Measured properties

composition	value (experimental) [at.% Mo]
TiCo (Pm-3m, 1223 K): Solubility limit of Mo in B2 TiCo at 950 °C: the greatest Mo content of the phase in the Co-Mo-Ti isothermal section, in at.% of all atoms (the sublattice that Mo occupies is not stated)	5.4